Measured properties

- CeNiSi2 (Cmcm, roughly, after subtracting the heat capacity of LaNiSi₂, from the specific heat, on a single crystal): Sommerfeld coefficient (experimental) 57 mJ/(mol K²)
- YbNi2Ge2 (I4/mmm): Sommerfeld coefficient (experimental) 136 mJ/(mol K²)
- U (Cmcm, at a low temperature, from the heat capacity, on a single crystal): Sommerfeld coefficient (experimental) 9.13 mJ/(mol K²)